The band-gap energy is 1.98 eV for Ga0.2In1.8Se3 and 2.27 eV for MnPSe3.